What is the gap of ZrTe₃? It has none, as it is a metal. TlInTe₂ has a gap of approximately 0.86 eV. Going from LiInTe₂ to Cd0.877Zn0.123Te, the gap rises from 1.5 eV to 1.58 eV.